In the laboratory, EuF2 (Fm-3m) shows a unit cell of a = 5.796 Å, 16.23 Å³ per atom.